Cd0.99Be0.01Te has a wider forbidden gap (1.53 eV) than rubidium hexaiodotellurate (Rb2TeI6) (1.43 eV).

Li2GeTeO6 has a forbidden gap of 4.65 eV.

Ba3Ge2O4Te3 is a semiconductor with a forbidden gap of 2.08 eV.

Another example is SnSe0.7Te0.3, with a forbidden gap of 0.64 eV.

The forbidden gap in CuTeI amounts to 1.4 eV.

For chromium silicon telluride (CrSiTe3), $E_g$ = 0.4 eV.

The forbidden gap in K2Cd2Te3 amounts to about 1.93 eV.

Cd0.9716Zn0.0284Te's forbidden gap is 1.53 eV.

HfS1.81Te0.19 has a forbidden gap of 0.88 eV.